With a band gap of 1.43 eV, Cs2SnI3Br3 is a semiconductor. How wide is the band gap in AgH3C4IN? It's approximately 2.92 eV. Hg3AsSe4I is a semiconductor whose band gap is around 2.13 eV. It takes 4.37 eV to lift an electron across the band gap of LiIO3. Consider I, which has a band gap of 1.3 eV. Cs2SnI3.18Br2.82 has a band gap of 1.52 eV.